| Compound | $E_g$ (eV) |
|---|---|
| SrLa4Ti4O15 | 3.82 |
| LaPt5 | 0 |
| LaGaO3 | 4.4 |
| AlLa | 0 |
| LaS1.86Se0.14 | 2.5 |
| LaFS0.51Se0.49 | 2.35 |